For Ba2TeO, $E_g$ = 2.93 eV. LiGaO2 is an insulator whose band gap is 5.6 eV. Li2TiTeO6 possesses a band gap of 3.67 eV. Na2FeH4C5(N2O)3 has a band gap of 2.45 eV.